| Crystal | Eg (eV) |
|---|---|
| CdP2 | 2.02 |
| SiP2 | 2.0 |
| C22H18NPCuI | 2.3 |
| NiPS3 | 1.6 |